compound, source, unit cell
SrSO4 (Pnma), lab-measured, "a = 8.371 Å, b = 5.355 Å, c = 6.87 Å, 12.83 Å³ per atom"
In0.9Ni0.1TaO3.95 (P2/c), lab-measured, c = 5.154 Å
"V0.995W0.005O2 (P42/mnm, nanostructure, 340 K)", lab-measured, "a = 4.557 Å, c = 2.854 Å"
"CaZn(SiO3)2 (C2/c, powder)", lab-measured, "a = 9.803 Å, c = 5.243 Å"
"NH6CoC6PO3 (P-1, 180 K)", lab-measured, 10.25 Å³ per atom
"Be4B (P4/nmm, 295 K)", lab-measured, "a = 3.38 Å, c = 7.06 Å"
Sc2SO2 (P63/mmc), lab-measured, "a = 3.52 Å, c = 12.519 Å"
"C4H5F3O3 (C2, 100 K)", lab-measured, "a = 10.726 Å, b = 5.892 Å, c = 10.546 Å"